Measured properties

## RbF (Fm-3m): Room-temperature pressure of the transition of RbF from rocksalt to the phase taken to be CsCl-type (Pm-3m), averaged over rising and falling pressure; the authors bracket it between 30,000 and 33,000 atm
Measured results
value: 33000 atm